Another example is BaSnS₂, with a bandgap of about 2.4 eV.

BaO₃Os is a metallic conductor, and has no bandgap.

The bandgap of BaGe₂ (1.0 eV) is narrower than that of BaZnBO₃F (5.56 eV).

Consider Ba₃FeS₄Cl, which has a bandgap of around 1.65 eV.

For BaCsFe₄As₄, the bandgap is zero.

The accepted value for the bandgap of BaSi₂ is around 1.3 eV.

BaF₂ has a wider bandgap (10.59 eV) than Ba₃SiSe₅ (2.58 eV).

E_g(BaSrInO₃F) = 4.08 eV.